What is the bandgap of Mo? It has none, as it is a metal.

Fe2Mo3O8 possesses a bandgap of around 1.0 eV.

It takes 2.32 eV to lift an electron across the bandgap of Zn0.88Mn0.12Te.

Rb2MnP2Se6 is characterized by a bandgap of 2.41 eV.